The accepted value for the band gap of InN is around 0.7 eV. The band gap of C18H14N2O2S2 is 2.46 eV.